The conduction band of zirconium triselenide lies 1.1 eV above its valence band.

Ba2Hf0.96Zr1.04S6 is a semiconductor. Its band gap is 1.92 eV.

$E_g$(zirconium(IV) selenide (ZrSe₂)) = 1.2 eV.

Zirconium monosulfide has a band gap of 0 eV. It is a metal.